GdNbO₄ possesses an energy gap of around 4.93 eV.

Ti₇₀Nb₃₀ is a metal ($E_g$ = 0 eV).